Values from experiment

## BaTe (Fm-3m): Pressure at which BaTe, on compression, undergoes a first-order transition from the rock-salt (B1) to the CsCl-type (B2) structure
Lab-measured results
value: 48 kbar

## CuI (F-43m, powder, zinc blende to rhombohedral): onset of zinc blende to rhombohedral transition; complete at 15 kbar
Lab-measured results
value: 14 kbar

## KBr (Fm-3m): Pressure at which KBr transforms from rocksalt (stable below) to CsCl type (stable above), from Bridgman's measurements
Lab-measured results
value: 18.05 kbar

## FeF2 (P42/mnm, powder, 298 K): Approximate pressure at which rutile FeF2 starts to transform to a denser distorted-fluorite phase on compression at 25 C
Lab-measured results
value: 50 kbar

## NiS2 (Pa-3, cubic pyrite): insulator to metal transition at low temperature
Lab-measured results
value: 30 kbar

## BaSe (Fm-3m): Pressure at which BaSe transforms from the rock-salt (B1) to the CsCl (B2) structure on compression (uncertainty ±2 kbar)
Lab-measured results
value: 60 kbar